{"formula": "La1.4Sr0.8Ca0.8Mn2O7 (I4/mmm, n=2 Ruddlesden-Popper, tetragonal)", "source": "measured", "unit cell": "a = 3.87 Å, c = 19.82 Å"}